Na3HS2O8 (P21/c, 294 K) | experimental | unit cell 12.87 Å³ per atom
TaFe1.3V0.7 (P63/mmc) | experimental | unit cell a = 4.905 Å, c = 8.009 Å
C3H3Br (P-1, 173 K) | experimental | unit cell 12.01 Å³ per atom
C12H7FO3 (P-1, 170 K) | experimental | unit cell 9.89 Å³ per atom
NaC4O3N2H4Br (C2/c, 298 K) | experimental | unit cell 11.88 Å³ per atom
C19H24N10NiS2 (P-1, 293 K) | experimental | unit cell 10.76 Å³ per atom
Sr2IrO4 (I41/acd) | experimental | unit cell a = 5.493 Å, c = 25.777 Å, 13.89 Å³ per atom
ScCo2 (Fd-3m) | experimental | unit cell a = 6.89 Å, 13.63 Å³ per atom
Sr2CuCl2O2 (I4/mmm) | experimental | unit cell a = 3.975 Å, c = 15.618 Å, 17.63 Å³ per atom
CrB2 (P6/mmm) | experimental | unit cell a = 2.97 Å, c = 3.07 Å, 7.82 Å³ per atom
SrTmCuSe3 (Cmcm, 293 K) | experimental | unit cell a = 4.063 Å, b = 13.454 Å, c = 10.443 Å
Gd7Pd3 (P63mc) | experimental | unit cell a = 9.98 Å, c = 6.276 Å, 27.07 Å³ per atom